Table 8. Bandgap of some solids
Material	E_g (eV)
CuH3C4IN	2.28
CsSnI2Br	1.4
Ag0.65Bi0.45I2	1.5
Fe(IO3)3	2.1
LaI3	3.3
VI3	0.7